Band-gap energy
- Bi12SiO20: 3.25 eV
- MgSn(OH)6: 4.09 eV
- ZrV2O7: 2.05 eV
- SnB2O3F2: 5.1 eV